KHfCuSe3 is a semiconductor with a band gap of approximately 1.3 eV. Hf0.75Nb0.25 has a band gap of 0 eV. It is a metal. It takes 1.88 eV to lift an electron across the band gap of BaHf0.331Zr0.669S3. HfGe is a metal ($E_g$ = 0 eV).